Measured properties

formula & method & value [degC] \\
\hline
TiAl3 (I4/mmm, polycrystal): Approximate lowest temperature to which the D022 (TiAl3-type) structure persists on cooling when 32% of the Ti is replaced by Zr; the D023 (ZrAl3-type) structure forms again at 600-650 degC & experiment & 650 \\
Ti3Al (P63/mmc, polycrystal): Temperature at which Al-rich D019-ordered Ti3Al, coexisting with TiAl, transforms to disordered hcp alpha, with 5.2 at% Nb in the alloy (Ti-45.8Al-5.2Nb); 1137 C without Nb & experiment & 1159 \\
Co (Fm-3m, polycrystal): Temperature at which cobalt starts to transform from fcc to hcp on cooling (Ms) at 10 degC/min, the steady value reached after many transformation cycles (up to 100) & experiment & 399 \\
MnAlCu2 (Fm-3m, polycrystal): Chemical order-disorder temperature between the L21 (Heusler) and B2 orders in Cu2MnAl with 60% of the Mn replaced by Cu (10 at.% Mn, 25 at.% Al); 644 degC in the stoichiometric alloy & experiment & 582 \\
VO2 (P42/mnm, film): Metal-insulator transition temperature (rutile to V-V paired monoclinic order) of a VO2 film doped with 3 mol% Ta; lowered from 57 degC at 1 mol% Ta & experiment & 47 \\
BaTiO3 (Amm2, polycrystal, 91.7% dense): Temperature of the transition between the ferroelectric orthorhombic (Amm2) and ferroelectric tetragonal phases, the upper limit of the orthorhombic phase, in BaTiO3 ceramic with 0.5 at.% Ce3+ on the Ba site (Ba0.995Ce0.005Ti0.99875O3); the authors ascribe its lying above an undoped single crystal's 5 degC to the small grain size (1.2 um) & experiment & 25 \\
LiTaO3 (R3c, polycrystal): Ferroelectric Curie temperature of Li(1-3x)Mg(4x)Ta(1-x)O3 at x = 0.035 (0.14 Mg per formula, four Mg replacing three Li and one Ta); it rises with Mg from the roughly 660 °C quoted for undoped stoichiometric LiTaO3 & experiment & 718 \\
ZrO2 (P21/c, powder): Temperature at which monoclinic ZrO2 with 10% of its Zr replaced by Ce finishes turning tetragonal on heating (austenite finish of the martensitic transition, approximate) & experiment & 430 \\
Y (P63/mmc, polycrystal): Temperature of the hcp-to-bcc transition at its minimum in the Y-Sc solid solution, at 57 at.% Sc (43 at.% Y); alloying with Sc lowers it from that of pure Y, and Y and Sc are completely soluble in both forms & experiment & 1175 \\
InCuSe2 (I-42d, polycrystal): Cation ordering temperature (chalcopyrite to disordered zinc blende) of (CuIn)1-zMn2zSe2 at the single-phase limit z = 0.32, with Mn replacing Cu and In equally; lowered from 810 °C in undoped CuInSe2 & experiment & 510 \\
TiH2 (Fm-3m): Approximate temperature of the structural transition of TiH2 at ambient pressure between the cubic fluorite phase (Fm-3m, stable above) and the tetragonal phase (I4/mmm, stable below) & experiment & 17 \\
Y (P63/mmc, polycrystal): Temperature at which hcp yttrium transforms to bcc at ambient pressure, where the two free energies are equal; bcc is the stable phase above it, up to melting (±8 °C) & experiment & 1485 \\